The band gap of dicerium tricarbide (Ce₂C₃) is 0 eV, as it is metallic. What is the band gap of cerium trialuminide? It has none, as it is a metal. CeFeGe₃ has no band gap: it is a metal. Ce₂Rh₃Si₅ is a metal (Eg = 0 eV). Cerium monoantimonide (CeSb) is a metallic conductor, and has no band gap. CeRhIn₅ has no band gap: it is a metal.